Table 8. Bandgap of some solids
Material	E_g (eV)
LaFS0.81Se0.19	2.53
LaMg6Ga6S16	3.0
Sr0.95La0.05TiO3	3.02
CsLa2Ti2NbO10	3.85